Band gap
- KNiF₃: 6.2 eV
- KAgPSe₃: 2.39 eV
- K(NiS)₂: 0 eV
- KInSn₂S₆: 2.17 eV
- KCaF₃: 10.86 eV
- K₂PdBr₄: 1.82 eV